ZrO2 possesses a band gap of 5.8 eV.

For BaHf0.365Zr0.635S3, the band gap is 1.89 eV.

ZrAl has no band gap: it is a metal.

How wide is the band gap in ZrW2O8? It's approximately 4.0 eV.